Ni3Al has no band gap: it is a metal. It takes 7.5 eV to lift an electron across the band gap of YAl3(BO3)4.